## CaBr2 (Pnnm): Temperature of the ferroelastic transition of CaBr2 between the orthorhombic CaCl2-type phase (Pnnm, stable below) and the tetragonal rutile-type phase (P42/mnm, stable above)
Experimental results
value: 778 K